What is the band gap of LaOBiS2? It is around 1.0 eV. For AgMo6S8, the band gap is zero. Going from Ag2PbGeS4 to Cu3ScS3, the band gap rises from 1.68 eV to 1.86 eV. Ag6PS5Br possesses a band gap of 1.95 eV. The accepted value for the band gap of La4FeSb2S10 is around 1.0 eV.